La5Cu6.33O4S7
Energy gap: 2.0 eV

copper(I) thiocyanate (CuSCN)
Energy gap: 3.5 eV

Cu2CdGeS1.6Se2.4
Energy gap: 1.61 eV

AgBi(PS3)2
Energy gap: 1.7 eV

LiEuAsS3
Energy gap: 2.0 eV

CsCuTeS3
Energy gap: 2.15 eV

SnS1.62Se0.38
Energy gap: 1.79 eV

SnS1.4Se0.6
Energy gap: 1.65 eV

MgDy2S4
Energy gap: 2.38 eV

Cu2CdGeS0.8Se3.2
Energy gap: 1.45 eV